ScPt2 is metallic, so its forbidden gap is 0 eV. Gd1.05Sc0.95Se3 possesses a forbidden gap of approximately 1.2 eV. ScV0.4P0.6O4's forbidden gap is 3.61 eV. Sc2S3 is known to have a forbidden gap of 2.8 eV. How wide is the forbidden gap in ScPdSb? It's approximately 0.23 eV. CdSc2S4 has a 2.3 eV forbidden gap. Al2Sc is a metallic conductor, and has no forbidden gap. The forbidden gap of Re2Sc is 0 eV, as it is metallic. How wide is the forbidden gap in ZnSc2S4? It's around 2.1 eV. Sc6RhTe2 is a metal, with no forbidden gap.